Some typical values of the energy gap are 1.15 eV for Sr3SbN, 2.2 eV for lithium nitride (Li3N), 1.75 eV for Zr2.86N3.52O0.48, 2.8 eV for LaZrO2N, 0 eV for V2GeN and 2.82 eV for Zn0.9Ga0.1N0.1O0.9.